RuTe₂ exhibits a band gap of 0.25 eV. Consider Al₂Ru, which has a band gap of approximately 0.3 eV. LaRu₂ is a metallic conductor, and has no band gap. It takes about 1.36 eV to lift an electron across the band gap of RuS1.95. RuW is a metal, with no band gap. RuAsS has a band gap of approximately 1.2 eV.